Table 3. Band gap of some solids
Material	E_g (eV)
Nb₂GeC	0
ScNbO₄	4.8
Cs₂Nb₄O₁₁	3.7
Li₂Nd₂Ti₃O₁₀	3.65